What is the band gap of AgBiSeO? It is 0.95 eV.

Bi3SbO7 is a semiconductor. Its band gap is 2.71 eV.

The band gap in Na3BiO4 amounts to 2.61 eV.

BiRhO3 is known to have a band gap of about 1.3 eV.

Mg3Sb1.5Bi0.5's band gap is approximately 0.28 eV.

With a band gap of about 3.3 eV, BBN is a wide-gap material.

The accepted value for the band gap of C24H56BiI9N4 is 1.58 eV.

EuCuBi has a band gap of 0 eV. It is a metal.

With a band gap of 1.89 eV, bismuth sulfochloride is a semiconductor.

Consider Ge3Bi2Te6, which has a band gap of 0.24 eV.